Band gap
- Li2BaGeSe4: 2.4 eV
- BaMn2Sb2: 0.41 eV
- Ba2GdSbO6: 4.46 eV
- BaB2O4: 6.2 eV